MnHg is a metal (Eg = 0 eV). For AgHgAsS3, the bandgap is 1.9 eV. Mercury monoxide (HgO) has a 2.2 eV bandgap. Hg3Te2Cl2 possesses a bandgap of 2.63 eV. Another example is mercury dichloride, with a bandgap of around 4.4 eV. The accepted value for the bandgap of Hg2Nb2O7 is 1.8 eV. What is the bandgap of HgMg2? It has none, as it is a metal. The bandgap of Cs2HgSe2(H2O)2 is around 2.4 eV. Hg5Tl7 has a bandgap of 0 eV. It is a metal. Mercury chromium selenide is a semiconductor with a bandgap of 0.84 eV.